## ZnH2Se2O8 (P21/c)
Experimental results
unit cell: 12.20 Å³ per atom

## KMnSb (P4/nmm, powder, 11 K)
Experimental results
unit cell: c = 8.121 Å

## YbCoC (P42/mmc)
Experimental results
unit cell: a = 3.626 Å, c = 6.625 Å

## Ba2Tl2O5 (Pnma)
Experimental results
unit cell: a = 6.05 Å, b = 17.258 Å, c = 6.264 Å, 18.17 Å³ per atom

## Cu2ZnSnSe4 (I-4, powder, 295 K)
Experimental results
unit cell: a = 5.695 Å, c = 11.342 Å

## Sr3Cr2O8 (R-3m)
Experimental results
unit cell: a = 5.562 Å, c = 20.221 Å, 13.89 Å³ per atom

## La2Ir3Sb4 (Pnma, orthorhombic Pr2Ir3Sb4 type, Pnma setting, 300 K)
Experimental results
unit cell: a = 16.219 Å, b = 4.586 Å, c = 10.998 Å

## C8H8N2OS (P-1, 296 K)
Experimental results
unit cell: 9.84 Å³ per atom

## Pr2SnS5 (Pbam, 293 K)
Experimental results
unit cell: a = 7.819 Å, b = 11.214 Å, c = 3.946 Å

## CuC6O2N10H8 (P21/c, 293 K)
Experimental results
unit cell: 9.53 Å³ per atom

## Ba6.2Sr3.8Bi4N2O (I4/mmm)
Experimental results
unit cell: a = 5.313 Å, c = 39.832 Å

## BaTiO3 (P63/mmc, 6-layer polytype, powder)
Experimental results
unit cell: a = 5.726 Å, c = 13.97 Å

## LaNi3B (Imma)
Experimental results
unit cell: a = 4.97 Å, b = 7.134 Å, c = 8.3 Å

## NpSn3 (Pm-3m)
Experimental results
unit cell: a = 4.627 Å, 24.77 Å³ per atom

## NaAu2 (Fd-3m)
Experimental results
unit cell: a = 7.79 Å, 19.70 Å³ per atom

## MgZrP2H8O12 (P-1)
Experimental results
unit cell: 9.85 Å³ per atom